## SrTiO3 (Pm-3m, film): Net room-temperature saturation moment per Fe atom (not the local moment) in as-grown oxygen-deficient SrTiO3 with 35% of Ti replaced by Fe, about 0.19 oxygen vacancies per formula unit; it falls to zero after annealing in oxygen
Experimental results
value: 0.84 muB per Fe

## TiO2 (P42/mnm, film, 300 K): Magnetic moment per Fe atom in rutile with 5% of Ti replaced by Fe, as prepared in air, at 300 K and 2000 Oe
Experimental results
value: 0.09 muB per Fe

## BaFeO3 (Pm-3m, powder, 4.2 K): Magnetic moment per Fe atom of bulk cubic BaFeO3 at 4.2 K in the ferromagnetic state (Fe spins parallel) induced from the helical state by a field above about 0.3 T
Experimental results
value: 3.5 muB per Fe

## TiO2 (P42/mnm, film): Net ferromagnetic moment per Fe atom in rutile films with 12.6% of Ti replaced by Fe, down from about 0.15 muB at 8.1% Fe
Experimental results
value: 0.051 muB per Fe